| Crystal | Bandgap (eV) |
|---|---|
| Ba3Sc0.5In1.5O5Cu2S2 | 2.09 |
| trilithium tantalate (Li3TaO4) | 4.65 |
| lithium metatantalate | 4.7 |
| zinc manganese oxide (ZnMn2O4) | 1.7 |
| ScCuCa0.03O2 | 3.9 |
| ScCuCa0.05O2 | 3.93 |